Band gap
- dichromium nitride: 0 eV
- Cr₂Ge₂Te₆: 0.6 eV
- chromium antimony trisulfide: 0.9 eV
- CuCrSnSe₄: 0.5 eV